Table 7. Band gap of some solids
Material	E_g (eV)
Mn5Si3	0
EuMn2P2	0.68
zinc manganese oxide (ZnMn2O4)	1.7
Ti4MnBi2	0
NiMnSb	0
Cd0.95Mn0.05Te	1.66
MnCd4Te5	1.72
manganous fluoride	9.0
Li2MnSnSe4	2.03
BiMn2O5	1.2